Table 9. Forbidden gap of some solids
Material	Eg (eV)
calcium iridate (CaIrO3)	0.34
calcium thiogallate (CaGa2S4)	4.2
Ca3Al2Ge3O12	6.0
Cd0.5Ca0.5O	2.83
bismuth calcium niobate (CaBi2Nb2O9)	3.46
CaBi3	0
CaTa4O11	4.4
calcium disilicide	0
Ca6Sb0.94Bi1.06N2	1.1
calcium thioaluminate (CaAl2S4)	4.63